The band gap of potassium pentadecaphosphide (KP15) is 1.8 eV. TlBiP2S6 is a semiconductor whose band gap is around 1.81 eV. Cs4GeP4Se12 is known to have a band gap of approximately 2.0 eV. Tungsten diphosphide has a band gap of 0 eV. It is a metal.